LaOCuS
Bandgap: 3.1 eV

CuBi2O4
Bandgap: 1.75 eV

CuAlGeSe4
Bandgap: 2.25 eV

UCu2Ge2
Bandgap: 0 eV

Cu3AsS4
Bandgap: 1.24 eV

K3Cu3Th2S7
Bandgap: 2.49 eV

Cu6PS5Cl
Bandgap: 2.22 eV

LuCu2Si2
Bandgap: 0 eV

Cu2.03Zn1.04Ge0.66Si0.31Se4
Bandgap: 1.47 eV

CuSe3Br
Bandgap: 2.0 eV